Ga0.995B0.005Se is known to have a band gap of about 1.96 eV. ThB has no band gap: it is a metal. It takes 2.35 eV to lift an electron across the band gap of (K3I)SmB12(GaS4)3. NdAl4Ge2Au has a band gap of 0 eV. It is a metal. What is the band gap of PrAu2Si2? It has none, as it is a metal. The band gap of cesium auride (2.5 eV) is narrower than that of K2Au4CdS4 (2.79 eV). Au2Al is a metal, with no band gap. Ag3AuSe2 exhibits a band gap of 0.9 eV. EuAu5 has no band gap: it is a metal.